Mercury indium selenide (HgIn₂Se₄) is a semiconductor whose band gap is about 1.45 eV. For mercury chromium sulfide (HgCr₂S₄), $E_g$ = 1.4 eV.